- BaCl2 (Fm-3m): melting point (lab-measured) 1234 K